| Crystal | $E_g$ (eV) |
|---|---|
| bismuth thiochloride | 1.89 |
| CsPbBr0.3Cl2.7 | 2.86 |